For Bi(BO2)3, $E_g$ = 4.55 eV.

The accepted value for the band gap of Bi2TeO5 is 3.21 eV.